## Co2MnGa (Fm-3m, in size, the intrinsic part, from 2 to 250 K, from the anomalous Hall resistivity's scaling, on a single crystal)
Measured results
anomalous hall conductivity: 1164 S/cm

## Co2MnAl (Fm-3m, roughly, in size, magnetised along [001], at 2 K, by Hall measurements, on a single crystal)
Measured results
anomalous hall conductivity: 1600 S/cm